Table 6. Bandgap of some solids
Material	Eg (eV)
Cu0.88Ga0.815Ge0.17S2	2.15
Lu₂S₃	3.18